Values from experiment

Cu3P (P63cm) by measurement -> unit cell a = 6.999 Å, c = 7.136 Å, 12.61 Å³ per atom
Mn2FeTaO6 (R3c, 298 K) by measurement -> unit cell a = 5.272 Å, c = 13.889 Å
Fe (Im-3m, powder, bcc) by measurement -> unit cell a = 2.866 Å
Tb10B2Br15 (P-1) by measurement -> unit cell 28.30 Å³ per atom
PrVGe3 (P63/mmc, polycrystal) by measurement -> unit cell a = 6.229 Å, c = 5.657 Å
Na3SiH3O5 (P21/c) by measurement -> unit cell 10.53 Å³ per atom
ZnH5C5SNO3 (P21/c, 273 K) by measurement -> unit cell 11.53 Å³ per atom
TbScO3 (Pnma, orthorhombic perovskite, Pbnm setting) by measurement -> unit cell a = 5.454 Å, b = 5.723 Å, c = 7.915 Å
C5H5NICl (P21/c, 298 K) by measurement -> unit cell 14.23 Å³ per atom
Mn0.6Co0.4Sb2O4 (P42/mbc, 300 K) by measurement -> unit cell a = 8.619 Å, c = 5.967 Å
SrGa2S4 (Fddd, orthorhombic layered, Fddd setting, 293 K) by measurement -> unit cell a = 12.222 Å, b = 20.501 Å, c = 20.843 Å
CsNpCuS3 (Cmcm, 100 K) by measurement -> unit cell a = 3.964 Å, b = 15.162 Å, c = 10.203 Å, 25.55 Å³ per atom
SiPt (Pnma) by measurement -> unit cell a = 5.595 Å, b = 3.603 Å, c = 5.932 Å, 14.95 Å³ per atom
La3BWO9 (P63) by measurement -> unit cell a = 8.869 Å, c = 5.447 Å, 13.25 Å³ per atom
H13C5SN2ClO2 (P21/m, 100 K) by measurement -> unit cell 8.97 Å³ per atom
Fe0.2Ni1.8P2S6 (C2/m) by measurement -> unit cell a = 5.848 Å, b = 10.122 Å, c = 6.653 Å